composition & method & unit cell \\
\hline
La3TiSb5 (P63/mcm, 295 K) & experiment & a = 9.532 Å \\
ZrVSi (P4/nmm) & experiment & a = 3.695 Å, c = 7.212 Å, 16.41 Å³ per atom \\
Gd2O3 (Ia-3, powder, cubic) & experiment & a = 10.82 Å \\
CaMnSn (P4/nmm) & experiment & a = 4.484 Å, c = 7.499 Å \\
LaIrIn5 (P4/mmm) & experiment & a = 4.69 Å \\
Fe2O3 (R-3c, powder, corundum-type alpha, hexagonal setting) & experiment & c = 13.744 Å \\
Sm0.3Gd2.7S4 (I-43d, 295 K) & experiment & a = 8.427 Å \\
NbSe2 (P63/mmc, powder) & experiment & a = 3.447 Å, c = 12.55 Å \\
Sr2Ru0.9Ti0.1O4 (I4/mmm, body-centred tetragonal K2NiF4 type, 300 K) & experiment & a = 3.874 Å, c = 12.716 Å \\
C50H56F4N4S2 (P-1) & experiment & a = 7.096 Å, b = 8.053 Å, c = 21.148 Å \\
YCI (C2/m) & experiment & a = 7.174 Å, b = 3.866 Å, c = 10.412 Å \\
SrC4O6N8H10 (P-1, 153 K) & experiment & 9.76 Å³ per atom \\
Er2BaNiO5 (Immm, powder, orthorhombic Haldane spin-chain, 30 K) & experiment & a = 3.747 Å, b = 5.728 Å, c = 11.268 Å \\
CHO2N3 (P21/c, 293 K) & experiment & 11.47 Å³ per atom \\
C10H8CdI2N2 (Cmmm, 180 K) & experiment & a = 11.83 Å, b = 13.138 Å, c = 4.157 Å, 14.05 Å³ per atom \\
Sr5Au2O8 (F222) & experiment & a = 6.516 Å, b = 11.741 Å, c = 11.745 Å, 14.97 Å³ per atom \\
V2Pb2O7 (P21/c) & experiment & 14.86 Å³ per atom \\
Cu2C6N5H4Cl (Cc, 298 K) & experiment & 11.31 Å³ per atom \\
CrO2F2 (P21/c, 153 K) & experiment & 12.49 Å³ per atom \\
K2AgI3 (Pnma) & experiment & a = 10.01 Å, b = 4.78 Å, c = 19.32 Å, 38.52 Å³ per atom \\
NbCoO4 (C2/m) & experiment & 11.76 Å³ per atom \\
NbCoB (P-62m, powder) & experiment & a = 5.953 Å, c = 3.248 Å \\
Sr2TaInO6 (P21/c) & experiment & 13.35 Å³ per atom \\
Co0.854Pt1.146 (P4/mmm, film) & experiment & c = 3.761 Å \\